formula	value (experimental) [degC]
TiPd (Pmma, polycrystal): Martensite start temperature (cubic B2 to orthorhombic B19, on cooling) of TiPd with 14% of the Ti replaced by Zr (7 at% Zr), lowered from 510 degC in undoped TiPd	421
BaTiO3 (R3m, polycrystal): Approximate ferroelectric Curie temperature (tetragonal to cubic, not the rhombohedral transition) with 1% of Ti replaced by Ru, from the permittivity peak at 1 kHz; lowered from the 120 degC quoted for undoped BaTiO3	110
BaTiO3 (Amm2, powder): Temperature of the ferroelectric rhombohedral to ferroelectric orthorhombic (Amm2) transition with 30% of Ba replaced by Sr; lower than the -80 degC of undoped BaTiO3 in the same study	-105
Zr (Im-3m): Temperature at which hcp (alpha) zirconium transforms to bcc (beta) on heating, without applied pressure; bcc is the stable phase above it and hcp below (uncertainty 2 degC)	870
BaTiO3 (P4mm, polycrystal, 97% dense): Ferroelectric Curie temperature (tetragonal to cubic) with 45% of Ba replaced by Sr, down from 125 degC in undoped BaTiO3	-20